The band gap of Cu₂OSeO₃ is approximately 2.5 eV. CsHfCuS₃ has a band gap of approximately 1.7 eV. It takes around 1.9 eV to lift an electron across the band gap of La₅Ti₂CuS₅O₇. The valence and conduction bands of Cu1.85Zn0.66Cd0.44SnS4.1 are separated by 1.41 eV. How wide is the band gap in Cu₃AsS₃? It's 1.0 eV. It takes 1.8 eV to lift an electron across the band gap of cesium tribromocuprate(II). Cu2.06Zn1.02Ge0.57Si0.41Se4 is known to have a band gap of about 1.54 eV. For CuH₃C₄IN, the band gap is 2.28 eV. It takes approximately 2.99 eV to lift an electron across the band gap of copper(I) bromide (CuBr). It takes 0.99 eV to lift an electron across the band gap of CuInS0.4Se1.6.